LiBa2GaS4 exhibits a forbidden gap of around 3.54 eV.

Going from Ga0.6In0.4As to ZnGa2Te4, the forbidden gap rises from 0.9 eV to 1.35 eV.

The accepted value for the forbidden gap of Zn0.9Ga0.1N0.1O0.9 is about 2.82 eV.